BaPd2As2 is a metal ($E_g$ = 0 eV). What is the band gap of zinc germanium diarsenide? It is 1.15 eV.